Cs3Bi2Br4.48Cl4.52 is a semiconductor. Its bandgap is approximately 2.78 eV.

Rb₃Bi₂Br₉ exhibits a bandgap of around 2.62 eV.